With a band gap of approximately 2.89 eV, NaInS1.5Se0.5 is a semiconductor. SrFBiS2 is a semiconductor. Its band gap is 1.07 eV.